MoAl3
Band gap: 0 eV

triniobium aluminide
Band gap: 0 eV